Ag₂Nb₄O₁₁ has a 3.1 eV band gap. E_g(GaNb₄S₈) = 0.13 eV. Niobium (Nb) is a metal (E_g = 0 eV). NbPtGe is a metal (E_g = 0 eV). Magnesium metaniobate exhibits a band gap of 4.2 eV. Take the band gap of Sr₂GaNbO₆ to be 3.8 eV. What is the band gap of niobium tin carbide (Nb₂SnC)? It has none, as it is a metal. The band gap of Nb₂PdSe₅ is 0 eV, as it is metallic. Lead magnesium niobate is a wide-gap material. Its band gap is approximately 3.41 eV. Consider Nb₃O₇F, which has a band gap of around 3.39 eV.